Some typical values of the forbidden gap are 0 eV for YCu2, 3.8 eV for yttrium indate (YInO3), 5.1 eV for yttrium tantalate, 0 eV for yttrium platinum borocarbide, 0 eV for Tl3Y, 0 eV for Y2C2Br2, 0 eV for YRh4B4, 0 eV for YGa5Co, 0 eV for YIn3 and 0 eV for Ir2Y.